Measured properties

YPtMg (P-62m, powder) | measured | unit cell a = 7.33 Å, c = 4.09 Å
Tb2BiO2 (I4/mmm, powder) | measured | unit cell a = 3.9 Å
Rb2SnBr5.5I0.5 (Fm-3m) | measured | unit cell a = 10.77 Å
Co0.3Zn0.7Fe2O4 (Fd-3m, 295 K) | measured | unit cell a = 8.42 Å
PbF2 (Fm-3m) | measured | unit cell a = 5.93 Å, 17.4 Å³ per atom
RbTaF6 (R-3, powder) | measured | unit cell c = 7.85 Å
C12H7NOS (P21/c, 100 K) | measured | unit cell 10.3 Å³ per atom
Fe0.3908Pt0.6092 (Pm-3m) | measured | unit cell a = 3.85 Å